The band gap in lanthanum tungsten nitride (LaWN3) amounts to about 1.2 eV.

$E_g$(Zn0.4Mg0.6WO4) = 4.76 eV.

Ditungsten boride (W2B) has no band gap: it is a metal.

For lithium tungstate, the band gap is 4.1 eV.

What is the band gap of NaBiMo1.5W0.5O8? It is around 3.13 eV.

The band gap of La3WO6Cl3 is 3.84 eV.

The valence and conduction bands of NaBiMoWO8 are separated by about 3.24 eV.

The band gap of W3P is 0 eV, as it is metallic.

CsZr0.5W1.5O6 is a wide-gap material with a band gap of 3.5 eV.

What is the band gap of Cs2WO1.3Cl4.7? It is around 1.35 eV.